What is the energy gap of KPAuSe3? It is 1.93 eV. Cu3Au is a metal ($E_g$ = 0 eV). Ag3AuTe2 is known to have an energy gap of 0.58 eV. The energy gap of AuZn3 is 0 eV, as it is metallic.